Values from experiment

| compound | standard entropy [J/(mol K)], measured |
|---|---|
| Zn2GeO4 (R-3, 298.15 K) | 145.1 |